Task: give the experimental result for InAs (F-43m).
Answer: electron mass 0.022 m_e

Q: What electron mass has been measured for InP (F-43m, 4.2 K)?
A: 0.0788 m_e.

Q: What electron mass has been measured for InN (P63mc, film, wurtzite, in the basal plane)?
A: 0.05 m_e.

Task: give the experimental result for TiO2 (I41/amd, in the basal plane).
Answer: electron mass 0.7 m_e

Task: give the experimental result for Bi2O2Se (I4/mmm, tetragonal anti-ThCr2Si2 type, in the basal plane).
Answer: electron mass 0.17 m_e

Task: give the experimental result for Pb0.9827Eu0.0173Te (Fm-3m, transverse, 4.2 K).
Answer: electron mass 0.028 m_e

Task: give the experimental result for Cu2O (Pn-3m, cuprite, 1.2 K).
Answer: electron mass 1 m_e

Task: give the experimental result for CuCl (F-43m).
Answer: electron mass 0.5 m_e